Ba3Ir4Ge16 is a metal, with no band gap.

Cobalt orthogermanate (Co2GeO4) possesses a band gap of 3.16 eV.

The band gap of K2Hg3Ge2S8 is 2.7 eV.

The band gap of Er(FeGe)2 is 0 eV, as it is metallic.